Some typical values of the band gap are 4.27 eV for CsPb2Cl5, 1.49 eV for Nb3Se5Cl7, 2.86 eV for CsPbBr0.3Cl2.7 and 6.39 eV for KZn2BO3Cl2.